UPt₄Ge₁₂ has no gap: it is a metal. PtSn₄ has no gap: it is a metal. PtTi₃ is metallic, so its gap is 0 eV. YPt₂B₂C has a gap of 0 eV. It is a metal.